compound	value (experimental) [A^2]
GaAs (F-43m): Mean-square static spread of As-to-cation distances beyond the first shell caused by replacing half of the Ga by In (In0.5Ga0.5As), thermal motion excluded (positive = broader than in the pure compound)	0.0128